YbNi4P2 is metallic, so its band gap is 0 eV. Ni3Sn2S2 is a metallic conductor, and has no band gap. Cu0.8Ni0.2 has a band gap of 0 eV. It is a metal. For YNi2B2C, the band gap is zero. For Sr2Ni0.4Zn0.6TeO6, the band gap is approximately 3.86 eV. For Ni2Si, the band gap is zero. NiC2(SN)2 (Eg = 2.5 eV) is a semiconductor. Sn0.97Ni0.03O2 is known to have a band gap of 3.76 eV. Ni3Ga has no band gap: it is a metal. What is the band gap of CeNi2Sn2? It has none, as it is a metal.